LiLu(MoO4)2 has a band gap of 3.58 eV. Another example is lithium triniobate (LiNb3O8), with a band gap of about 3.71 eV.